$E_g$(In3GaAs4) = 0.57 eV.

Going from Na3In2P3 to indium digermanate (In2Ge2O7), the band gap rises from 1.27 eV to 4.43 eV.

Copper indium disulfide has a 1.53 eV band gap.

In2FeS3.6Se0.4 is known to have a band gap of 1.33 eV.

For AgIn5Te8 (alloy), $E_g$ = 0.99 eV.

Indium(III) nitride is characterized by a band gap of 0.7 eV.

For In3As2P, the band gap is about 0.7 eV.

Indium(III) telluride is a semiconductor. Its band gap is 1.0 eV.

InMg3 has a band gap of 0 eV. It is a metal.